For Ce3Al11, the band gap is zero. NbNi2Al is a metallic conductor, and has no band gap. MnAlGe has a band gap of 0 eV. It is a metal. The band gap in Al23O27N5 amounts to about 6.2 eV. What is the band gap of Cu1.1Al0.9Se1.9? It is 2.61 eV. What is the band gap of AlNb2? It has none, as it is a metal. What is the band gap of CeAl2? It has none, as it is a metal. Cu9Al4 has a band gap of 0 eV. It is a metal. Another example is AlP, with a band gap of 2.45 eV. With a band gap of 5.6 eV, LaAlO3 is an insulator.